K₄GeSe₄ is a semiconductor whose band gap is around 2.46 eV. BaPd(SeO₃)₂ has a band gap of 2.15 eV. What is the band gap of nickel phosphorus triselenide? It is around 1.2 eV. InCuSeS is a semiconductor with a band gap of 1.2 eV. The valence and conduction bands of CuInS1.2Se0.8 are separated by around 1.16 eV. $E_g$(Sr₂GeSe₄) = 2.0 eV.